Table 1. Band gap of some solids
Material	Eg (eV)
HgCr2Se4	0.84
Hg0.8Cd0.2Te	0.17
Hg2Ta2O7	1.8
HgIn2Se4	1.45
Hg	0
Tl2Hg3S4	2.05
HgIn2S4	2.0
Hg4Na	0
CsHgNCl2O3	3.1
HgSb4S8	1.68